compound, source, value [mol V per mol ZrSiO4]
"ZrSiO4 (I41/amd, powder): Approximate solubility limit of vanadium in gel-derived zircon, dissolved as V4+ replacing Si4+ on the tetrahedral site (0.5 wt% as V2O5)", lab-measured, 0.01